Consider Ce6Si4S17, which has a bandgap of approximately 2.56 eV. For CeCo9Si4, the bandgap is zero. Dicerium tricarbide has a bandgap of 0 eV. It is a metal. CsCe2CuSe4 exhibits a bandgap of about 1.55 eV.